With an energy gap of 0.97 eV, SnSe0.67S0.3I0.03 is a semiconductor.

The conduction band of SnS1.76Se0.24 lies 1.95 eV above its valence band.

The conduction band of Ge0.914Sn0.086 lies about 0.59 eV above its valence band.

Take the energy gap of cadmium tin diphosphide to be around 1.17 eV.

Take the energy gap of In4SnSe4 to be 1.6 eV.

Dicalcium stannide ($E_g$ = 0.9 eV) is a semiconductor.

The energy gap of ZnSnP14 is 1.6 eV.

The accepted value for the energy gap of SnS0.4Se1.6 is about 1.41 eV.

What is the energy gap of Cs2SnCl2.35Br3.65? It is 3.4 eV.

Li2BaSnS4 exhibits an energy gap of 3.07 eV.